| Crystal | Gap (eV) |
|---|---|
| ScCuCa0.01O2 | 3.91 |
| Cu2NiSnSe4 | 1.1 |